Table 7. Band gap of some solids
Material	$E_g$ (eV)
LiGaTe₂	2.31
NaTePO₅	3.83
Li₂GeTeO₆	4.65
Sr2Ni0.8Zn0.2TeO6	3.76
CsZnLaTe₃	2.12
CsCdInTe₃	1.78